Laboratory data

| formula | Eu2+ absorption energy [eV], experimental |
|---|---|
| CaO (Fm-3m) | 1.89 |